Table 7. Band gap of some solids
Material	$E_g$ (eV)
K₂Pb₃C₃O₉F₂	4.32
CsIO₂F₂	4.5